formula	value (experimental) [eV per unit x]
GaN (P63mc, film, 295 K): Slope dEg/dx of the room-temperature band gap of wurtzite InxGa1-xN with the In fraction x on the Ga site, from a linear fit for x up to 0.15 (intercept 3.43 eV), in layers compressed to the in-plane lattice constant of GaN and not corrected for that strain; negative means that In narrows the gap	-3.28